Experimental results

[lab-measured] GaFe3 (Fm-3m, polycrystal): Temperature at which the hexagonal D019 phase appears on continuous heating of single-phase D03 Fe3Ga with about half of the Ga replaced by Ge (Fe74.4Ga13.1Ge12.5); the temperature itself, not a shift: value = 700 degC